Measured properties

## CaAl4O7 (C2/c, powder, 123 K): Energy of the maximum of the O2- to Fe3+ charge-transfer band (valence band to empty Fe 3d level, an in-gap dopant transition and not the host gap) in the luminescence excitation spectrum at 123 K, for Fe3+ replacing 0.1% of the tetrahedral Al in CaAl4O7
Experimental results
value: 32450 cm-1

## GeO2 (P3221, 295 K): Wavenumber of the strongest A1 Raman line in quartz-type GeO2 with 6.7% of the Ge replaced by Si, up from 442.2 cm-1 in pure GeO2 (463.6 cm-1 in SiO2)
Experimental results
value: 443.4 cm-1

## NiO (R-3m, film): Hardening (positive means a higher frequency) of the in-plane TO phonon of NiO at room temperature, from 377.5 to 409.6 cm-1, as biaxial strain in the cubic (001) plane goes from 0.48% tensile to 0.36% compressive. The strain is not along [111]
Experimental results
value: 32 cm-1

## ZrGeO4 (I41/a): Raman position of the Ag Ge-O bending band in ZrGeO4 with 10-15% Ti substituted on the Ge site; Ti lowers it from 378.9 cm-1 in the undoped crystal
Experimental results
value: 374.1 cm-1